Laboratory data

Experiments find that LaVO4 (P21/c, roughly, from a Tauc plot that assumes an indirect gap, at room temperature, by diffuse reflectance, on a polycrystal) has an optical gap of 3.4 eV.
Experiments find that Cs3Bi1.34Sb0.66Br9 (P-3m1, absorption edge) has an optical gap of 2.49 eV.
Experiments find that P (Cmce, few layer, 3 layers, black phosphorus, 3 layers, photoluminescence, 300 K) has an optical gap of 0.84 eV.
Experiments find that WSe2 (P63/mmc, monolayer, photoluminescence, 12 K) has an optical gap of 1.74 eV.
Experiments find that Zn(IO3)2 (P21, at room temperature, by optical absorption) has an optical gap of 3.9 eV.
Experiment gives SnO2 (P42/mnm, nanostructure, tetragonal rutile (cassiterite), UV-visible absorption) an optical gap of 3.58 eV.
Experiments find that Sn0.97Co0.03O2 (P42/mnm, nanostructure, diffuse reflectance, 295 K) has an optical gap of 3.21 eV.
Experiment gives KI (Fm-3m, lowest absorption peak) an optical gap of 5.8 eV.
Experiments find that WS2 (P63/mmc, few layer, 2 layers, bilayer, photoluminescence, 300 K) has an optical gap of 1.73 eV.
Experiment gives K2SiF6 (Fm-3m, powder, exciton peak in synchrotron VUV luminescence excitation spectrum, 7.3 K) an optical gap of 9.6 eV.
Experiments find that Ba2PbO4 (I4/mmm, from a Tauc plot, at an unstated temperature, by diffuse reflectance, on a powder) has an optical gap of 1.45 eV.
Experiment gives Ag2S4SiZn (Pc, at an unstated temperature, by diffuse reflectance spectroscopy) an optical gap of 3.28 eV.